Gap
- sodium fluoride: 11.5 eV
- NaSb: 0.82 eV
- NaBa₄Ge₃S₁₀Cl: 3.49 eV
- NaH₃(SeO₃)₂: 4.95 eV
- NaSnAs: 0.65 eV
- NaAsS₂: 2.23 eV
- Na₂ZnSn₂S₆: 2.71 eV
- NaSbSe₂: 1.3 eV
- NaYbS₂: 2.7 eV
- sodium antimony disulfide (NaSbS₂): 1.73 eV